Values from experiment

composition & method & unit cell \\
\hline
InSe (P-6m2) & experiment & a = 4.005 Å, c = 16.64 Å \\